The band gap is 2.17 eV for Cs5P5Se12, 0 eV for TaSe2, 1.21 eV for TlInSe2 and 2.18 eV for Li2BaSnSe4.